Measured properties

compound	value (measured) [cm-1/kbar]
SiO2 (P42/mnm): Initial pressure slope of the frequency of stishovite's soft B1g Raman mode (232 cm-1 at 1 atm), from a quadratic fit up to 410 kbar; negative means it softens under compression	-0.102